Table 8. Band gap of some solids
Material	E_g (eV)
CrAsRh	0
CeRhSi3	0
Hf2Rh	0
RhTeCl	0.7